Some typical values of the band gap are 2.17 eV for CsGaSe₃, 2.22 eV for BGGSe, 1.49 eV for Al0.8Ga0.2Sb, 0.56 eV for Ga0.832In0.168As0.134Sb0.866, 0.43 eV for Ca₅Ga₂Sb₆ and 1.04 eV for Cu₂Ga₄Te₇.